Take the band gap of Rb1.56Ni0.78Ti7.22O16 to be around 2.45 eV. Sm2CuO4 and SmZnAsO have band gaps of 1.2 and 1.9 eV, respectively. The valence and conduction bands of BiRhO3 are separated by 1.3 eV. Cs2WO1.3Cl4.7 has a 1.35 eV band gap. Ca5(PO4)2(SiO4) has a band gap of 5.16 eV. For Bi12GeO20, the band gap is 3.25 eV. The band gap of Ni2Mo3O8 is approximately 1.7 eV. Bi2BrIO2 is a semiconductor whose band gap is around 1.86 eV. The band gap in SnB2O3F2 amounts to 5.1 eV.